Strontium hexaaluminate (SrAl12O19) is an insulator with a bandgap of 7.6 eV.

For Cs4HgSe4HO0.5, Eg = 1.7 eV.

It takes 3.16 eV to lift an electron across the bandgap of Ti0.997V0.003O2.

The valence and conduction bands of barium aluminum oxide (BaAl2O4) are separated by 5.8 eV.